Reported measurements

Task: give the experimental result for GdScO3 (Pnma).
Answer: elastic constant C55 75 GPa

Q: What elastic constant C55 has been measured for NaAlSi3O8 (P-1)?
A: 27 GPa.

Task: give the experimental result for CsCSN (Pnma).
Answer: elastic constant C55 7.3 GPa

Q: What elastic constant C55 has been measured for Al2SiO4.58F1.42H0.58 (Pnma)?
A: 133 GPa.